Ca3Rh4Sn13 is a metal (Eg = 0 eV).

Dicalcium plumbide is a narrow-gap material. Its gap is 0.46 eV.

How wide is the gap in C8H22N2OBi2I8? It's 1.91 eV.

Dilanthanum tricarbide (La2C3) is metallic, so its gap is 0 eV.